Values from experiment

- YNi5 (P6/mmm, 4.2 K): Critical Ni fraction x in Y(Co1-xNix)5 (45% of the Ni in YNi5 replaced by Co) at which the magnetic state at 4.2 K changes from high-moment on the Co-rich side to low-moment on the Ni-rich side: value (measured) 0.55 Ni fraction x in Y(Co1-xNix)5